Laboratory data

formula	ordered moment (measured) [μB]
NaCoF3 (Pnma, powder, for Co, 4 K)	2.89
Sr2Fe3Se2O3 (Pbam, powder, for Fe, 20 K)	3.38
CeSi2Pt (Cmcm, averaged over a spin-density wave, at 0.3 K, by neutron diffraction, on a polycrystal, for Ce)	0.45
CaCo1.86As2 (I4/mmm, for Co, 5 K)	0.29
Ni3Fe (Pm-3m, for Fe)	2.97
NaFeAs (Cmme, orthorhombic antiferromagnetic phase, for Fe)	0.17
ErMn2Ge2 (I4/mmm, powder, for Mn, 4.2 K)	2.3
Cs2NaFeCl6 (Fm-3m, powder, for Fe, 1.5 K)	3.4